[lab-measured] Cu2CdGeS4 (Pmn21, powder): unit cell = b = 6.556 Å